Another example is Bi3O4Cl, with a band gap of approximately 2.8 eV.

Bi2InNbO7 is characterized by a band gap of around 2.7 eV.

Bi2Te1.5S1.5 is characterized by a band gap of 0.2 eV.

The conduction band of NaBi(WO4)2 lies about 3.47 eV above its valence band.

The conduction band of Cs3(Sb0.43Bi0.57)2Br9 lies 2.11 eV above its valence band.

Cs3Bi1.6Sb0.4Br9 is a semiconductor with a band gap of about 2.52 eV.